What is the band gap of Sr₂SnO₄? It is 4.6 eV.

The conduction band of SrCdSnSe₄ lies approximately 1.54 eV above its valence band.

SrSn₄ is a metal (E_g = 0 eV).

SrCdGeS₄ is characterized by a band gap of 2.6 eV.